What is the band gap of plutonium monosulphide? It is around 0.24 eV.

Cu2GeS0.6Se2.4 exhibits a band gap of around 1.07 eV.

$E_g$(Cu2EuGeS4) = 2.32 eV.

BaSF exhibits a band gap of 2.7 eV.